The band gap of BaCsFe₄As₄ is 0 eV, as it is metallic. Another example is cadmium silicon arsenide, with a band gap of 1.55 eV. Barium manganese arsenide (BaMn₂As₂) possesses a band gap of about 0.86 eV. For GaAs0.5Sb0.5, $E_g$ = 0.81 eV.